Ga is a metallic conductor, and has no band gap.

Another example is CuAlGaO4, with a band gap of 1.87 eV.

Bi2Ga4O9 is a semiconductor whose band gap is around 2.75 eV.

NdGaO3 is known to have a band gap of 3.8 eV.

The band gap of Ga2Se3 (sphalerite) is about 1.98 eV.

E_g(Lu3Ga5O12) = 5.53 eV.

What is the band gap of AuGa2? It has none, as it is a metal.

It takes about 1.58 eV to lift an electron across the band gap of Mn2Ga2S5.

GaSe0.7Te0.3 exhibits a band gap of 1.79 eV.

What is the band gap of Nb5Ga3? It has none, as it is a metal.